Another example is GdCrO3, with a band gap of approximately 3.21 eV.

Another example is Cu3GdS3, with a band gap of approximately 1.62 eV.

Gd2O3 has a band gap of approximately 5.3 eV.

What is the band gap of GdScS3? It is about 2.1 eV.

Gd2S3 has a 2.55 eV band gap.

The conduction band of Ga0.999Eu0.001N lies 3.39 eV above its valence band.